LiH₃(SeO₃)₂ exhibits a forbidden gap of around 4.9 eV.

What is the forbidden gap of LiAl? It has none, as it is a metal.

The forbidden gap of Cu₃LiSn₂O₆ is 2.2 eV.

The accepted value for the forbidden gap of LiEuAsS₃ is 2.0 eV.